What is the band gap of V3O5? It is 0.62 eV. The valence and conduction bands of PrVO4 are separated by 3.06 eV.